Nb2PdS5 is a metallic conductor, and has no bandgap.

TmSbPd exhibits a bandgap of around 0.09 eV.

For La3Pd5Si, the bandgap is zero.

The bandgap of AsPd5 is 0 eV, as it is metallic.

What is the bandgap of Zr4Pd2O? It has none, as it is a metal.

What is the bandgap of CePd5Al2? It has none, as it is a metal.

What is the bandgap of YPd3? It has none, as it is a metal.

For BiPd, the bandgap is zero.

CePd2Al3 is a metallic conductor, and has no bandgap.

Pd1.25Te2 has a bandgap of 0 eV. It is a metal.